CaCd₂P₂ is known to have a band gap of 1.58 eV.

The band gap in CaFe₂O₄ amounts to around 1.9 eV.

Sr₂CaTeO₆ possesses a band gap of 3.75 eV.

Take the band gap of Ba₂Ca(BO₂)₆ to be 6.97 eV.

Ca₂SnO₄ has a band gap of 5.05 eV.

E_g(CaF₂) = 12.0 eV.

CaFeOS is a semiconductor with a band gap of around 1.43 eV.

CaPtAs has a band gap of 0 eV. It is a metal.

The band gap of CaNi₂ is 0 eV, as it is metallic.

The conduction band of CaO lies 7.0 eV above its valence band.